Experimental results

As measured, BaZr0.9Y0.1O2.95 (Pm-3m, film, cubic perovskite, 300 K) is found to have a static permittivity of 37.

Bi2TeO5 (Aem2, along b, 295 K) was studied experimentally, and its static permittivity equals 70.

As measured, MnMoO4 (C2/m, polycrystal, 97% dense) is found to have a static permittivity of 9.32.

HoScO3 (Pnma, film, along b) was studied experimentally, and its static permittivity equals 32.